Table 3. Band gap of some solids
Material	E_g (eV)
Rb₂CdP₂Se₆	2.58
TlSbP₂Se₆	1.68
Ag₅P(S₂Cl)₂	2.71
HfOsP	0